CeMg2Cu9 is a metallic conductor, and has no band gap. Take the band gap of MgSiN2 to be 5.6 eV. The band gap of AgMg3 is 0 eV, as it is metallic. For Hg2Mg, the band gap is zero.